formula, source, value [eV]
"MoSe2 (R3m, nanostructure, 1 layer, 77 K): Approximate distance of the defect-bound exciton emission (at 1.52 eV) below the band-edge emission of monolayer MoSe2 (positive means lower in energy), after alpha-particle irradiation that the authors take to create Se vacancies; measured at 77 K in N2 gas, whose adsorption at the vacancies the authors find necessary for this emission", experimental, 0.1
"TlI (Pm-3m, 2 K): Lowest exciton transition energy of TlI in the orthorhombic (Cmcm) structure at 2 K, with the exciton bound by about 17 meV (the value for the Cmcm phase itself, not a difference from the CsCl type)", experimental, 2.87
"LiH2N (I-4, powder): Activation energy of Li-ion conduction in undoped LiNH2 on first heating (+/- 0.08 eV), from the slope of ln(sigma T) against 1/T. It covers both creating and moving the mobile Li defect (vacancy or interstitial, not identified), so it is not a vacancy formation energy alone", experimental, 1.05
"Lu2O3 (Ia-3, powder): Peak photon energy of the excitation band assigned to F+ centres (oxygen vacancies holding one electron, mainly near the particle surface) in Eu-doped Lu2O3 nanopowder, detected through the Eu3+ emission that they feed", experimental, 4.04
"AgCl (Fm-3m): Free energy needed to produce an interstitial Au+ ion from substitutional Au in AgCl (positive means it costs energy), estimated from measured gold diffusion", experimental, 1.1
AlN (P63mc): Zero-phonon line energy of the internal 1E to 3A2 emission of dilute Cr4+ (singly positive Cr on the Al site) in AlN, experimental, 1.201
"Nb2O5 (Pbam, nanostructure): Optical band gap of oxygen-deficient orthorhombic Nb2O5-x, with oxygen vacancies made by annealing in hydrogen at 500 °C (vacancy content not given); it is 0.09 eV lower than the 3.35 eV of the untreated film, a change the authors call negligible", experimental, 3.26
"PbSe (Fm-3m): Arrhenius activation energy of Pb self-diffusion in undoped PbSe at 400-800 C, which the authors attribute mainly to Pb interstitials (a positive diffusion barrier, not the interstitial's formation energy)", experimental, 0.83
"ZnO (P63mc, film): Migration barrier of the doubly positive oxygen vacancy, taken as the activation enthalpy of oxygen self-diffusion in Zn-rich ZnO between 1023 and 1148 K", experimental, 1.1
"SrO (Fm-3m, film): Exchange splitting of the N 1s core level (singlet minus triplet binding energy), attributed to a local spin-1/2 moment on N, in SrO with 13% of the O replaced by N", experimental, 1.84
"ZnTe (F-43m): Band-gap bowing parameter b of Zn1-xCdxTe at room temperature, fitted from ZnTe to CdTe, with Eg = (1-x)Eg(ZnTe) + x Eg(CdTe) - b x(1-x). Positive b means the gap lies below the straight line between the end members", experimental, 0.458
"BaSi2 (Pnma, film): Hole trap level attributed to the Si vacancy in undoped BaSi2, approximate energy above the valence band maximum (Si site not identified)", experimental, 0.27
"WS2 (R3m, nanostructure, 1 layer): B exciton energy (not the lowest exciton) of undoped monolayer WS2, the reference for a series in which it rises as V replaces W", experimental, 2.42
"CdTe (F-43m, 0 K): band gap bowing of CdSe(x)Te(1-x), x up to 0.4", experimental, 0.67
InSe (P63/mmc): Height above the valence-band top of the acceptor level in p-type InSe doped with 0.02 to 0.1 at.% Hg (positive means inside the gap); photoluminescence and Hall effect give the same position, experimental, 0.07
"ZnTe (F-43m, film): Band gap of Bi-doped ZnTe films (0.18 to 0.32 at.% Bi, lattice site not determined), about 2.25 eV, with no significant change from the undoped film", experimental, 2.25
"BN (F-43m, powder, 86 K): Photon energy of the proposed zero-phonon line of the PF1 in-gap emission of cubic BN, tentatively ascribed to boron interstitials (also described as a nitrogen vacancy-boron interstitial pair). An optical transition energy, not a level measured from a band edge", experimental, 3.573
"SrSnO3 (Pnma, film, 11 nm): Direct optical gap (±0.1 eV) of SrSnO3 under biaxial in-plane compression that shrinks the cell volume by 2.9%, against 4.4 eV interpolated for no strain", experimental, 4.9
"C (Fd-3m): Threshold photon energy of the higher of the two complementary photoionisation transitions of dilute substitutional Ni in diamond, which restores Ni(-) and is read as the height of the (-/0) acceptor level above the valence band maximum (the other threshold is 2.5 eV)", experimental, 3
"BN (P63/mmc, film, 2 nm, 10 K): Photon energy at 10 K of the near-band-edge photoluminescence line, assigned to bound or self-trapped excitons, in a 2 nm layer of hexagonal BN with about 4% of B replaced by Ga (an absolute emission energy, not a shift, and below the band gap)", experimental, 5.55
"AlGaAs2 (F-43m): Approximate optical ionisation energy of the Sn deep donor (DX) centre, the photon energy to lift its electron into the conduction band, in Sn-doped Ga1-xAlxAs; a typical value for the alloy above x = 0.22, not specific to x = 0.5", experimental, 1.1
"SiC (P63mc, 4-layer polytype, 2 K): Photon energy of the sharp below-gap photoluminescence line that appears when 4H-SiC is doped with about 9e15 Nb atoms per cm3 and is absent from the undoped reference. It is assigned to an exciton bound to Nb on a Si site next to a carbon vacancy; it is a defect transition, not the band gap", experimental, 1.3825
"LaScO3 (Pnma, powder): Oxygen-vacancy migration enthalpy in LaScO3 with 10% of La replaced by Sr (nominally 0.05 doubly ionised vacancies per formula unit), taken as the activation energy of total conductivity in N2 at 730-980 C, which is assumed to be ionic; not a formation energy", experimental, 0.71
"KTaO3 (Pm-3m, powder): Activation energy of the grain-interior conductivity, attributed by the authors to hopping (migration) of oxygen vacancies; Arrhenius fit over 573-693 K", experimental, 0.73
"In (I4/mmm): Formation enthalpy of a vacancy in indium metal (energy cost to create one vacancy, positive; uncertainty 0.03 eV)", experimental, 0.48
"Zn (P63/mmc): Formation energy of a single Zn vacancy in zinc, from equilibrium vacancy concentrations (±0.07 eV; positive means it costs energy to form)", experimental, 0.53
"GaCuSe2 (I-42d, polycrystal): Optical bowing parameter b of the lowest band gap of chalcopyrite CuGa(Se1-xTex)2, x being the fraction of Se replaced by Te (0 to 1), defined by Eg(x) = (1-x)Eg(CuGaSe2) + x Eg(CuGaTe2) - b x(1-x); positive b means the gap lies below the straight line between the end members (measurement of Chatraphorn and co-workers, 1985)", experimental, 0.34
"SnO2 (P42/mnm, nanostructure): UV-vis band gap of Pd-doped SnO2 nanorods at the Pd-rich end of a series with nominal 0.5, 1, 3 and 5 mol% Pd; the gap falls to this value from 3.75 eV as the Pd content rises", experimental, 3.66
AgCl (Fm-3m): Binding energy of a divacancy (a bound pair of vacancies) in quenched AgCl; positive means the pair lies lower in energy than the two separate vacancies, experimental, 0.42
"CdSiAs2 (I-42d): Photon energy of the photoabsorption band attributed to the sulfur donor in the low-temperature photocurrent spectrum of sulfur-doped CdSiAs2 (an absolute transition energy, not a shift of the gap or a binding energy; sulfur amount not stated in the abstract)", experimental, 1.53
"BaBrF (P4/nmm, 10 K): Peak photon energy of the optical absorption band, inside the band gap, of the F(F-) centre (a fluorine vacancy holding one electron, neutral) in BaFBr, for light polarised perpendicular to c, at 10 K", experimental, 2.65
"NiMoO4 (C2/m, 295 K): Direct optical band gap of α-NiMoO4 compressed to a quasi-hydrostatic pressure of 14.5 GPa (not biaxial strain), at room temperature, just before the transition to the ω phase; it is down from 2.99 eV at ambient pressure, and the fall steepens at high pressure", experimental, 2.28